Values from experiment

| formula | ordered moment [μB], measured |
|---|---|
| Sr2YOsO6 (P21/c, by neutron diffraction, for Os) | 1.91 |
| Cu0.968Zn0.032GeO3 (Pmma, for Cu) | 0.18 |
| UAl3Ni2 (P6/mmm, for U) | 0.24 |
| LuMn6Sn6 (P6/mmm, for Mn, 2 K) | 2.15 |
| NdCoSi (P4/nmm, for Nd, 2 K) | 2.08 |
| ZrMn6Sn6 (P6/mmm, powder, for Mn, 2 K) | 2.11 |
| CeCuAl3 (I4mm, the largest in an amplitude-modulated structure, below 2.7 K, by neutron diffraction, on a single crystal, for Ce) | 0.28 |
| La0.97Bi0.03Co1.9As2 (I4/mmm, doped, ThCr2Si2 type, for Co, 1.8 K) | 0.59 |
| Er2Pt2O7 (Fd-3m, powder, cubic pyrochlore, for Er, 0.06 K) | 3.4 |
| LiNi0.5Mn1.5O4 (P4332, powder, cation-ordered cubic spinel, for Mn, 5 K) | 2.8 |
| CsFe2Se3 (Cmcm, for Fe, 4 K) | 1.705 |
| NdCoAsO (P4/nmm, powder, tetragonal ZrCuSiAs type, for Nd, 0.3 K) | 1.39 |
| Ba2LuRuO6 (Fm-3m, powder, for Ru) | 2.06 |
| MnPd3 (I4/mmm, powder, for Mn) | 4 |
| BiFeO3 (R3c, rhombohedrally distorted perovskite, for Fe) | 4.11 |
| Sr2LuRuO6 (P21/c, powder, for Ru) | 2.1 |
| Co0.769Pd0.231 (Fm-3m, for Pd) | 0.37 |
| DyCo2Si2 (I4/mmm, for Dy, 4.2 K) | 9.5 |
| TmAgGe (P-62m, give or take 0.1, at 2 K, by neutron diffraction, on a single crystal, for Tm) | 6.3 |
| USb2 (P4/nmm, for U) | 1.9 |
| UPt3 (P63/mmc, hexagonal MgCd3-type, for U) | 0.018 |
| C3Cr2Tb2 (C2/m, at 1.8 K, by neutron diffraction, on a powder, for Tb) | 8.81 |
| SrCo1.88Ni0.12As2 (I4/mmm, for Co, 2 K) | 0.117 |
| YbMnO3 (P63cm, hexagonal manganite, for Yb, 2 K) | 1.76 |